Some typical values of the forbidden gap are 1.3 eV for Tl₂SnSe₃, 1.1 eV for AgIn₅Se₈, 1.8 eV for K₂Ag₂SnSe₄, 0.33 eV for Bi2Te2.1Se0.9, 1.53 eV for SnS0.8Se1.2, 2.07 eV for Na₃CuSnSe₄, 1.23 eV for AgInSe₂, 1.83 eV for Ag₂BaSiSe₄, 4.1 eV for Pb₂Ge(SeO₃)₄ and 0.94 eV for Sn₄Se₃S.